For ytterbium(II) telluride, Eg = 1.8 eV.

The band gap in ditellurium bromide (Te2Br) amounts to around 0.6 eV.

AgTe4Au is a metallic conductor, and has no band gap.

Going from Cu2ZnSiTe4 to Ag2Mo3Te3O16, the band gap rises from 1.47 eV to 2.85 eV.

Mn(BiTe2)2 (Eg = 0.17 eV) is a narrow-gap material.

CsTe2O6 is a semiconductor with a band gap of about 1.36 eV.

The conduction band of zinc telluride (ZnTe) lies 2.26 eV above its valence band.

Neodymium ditelluride (NdTe2) exhibits a band gap of 0.48 eV.

The band gap of Ta3Pd3Te14 is 0 eV, as it is metallic.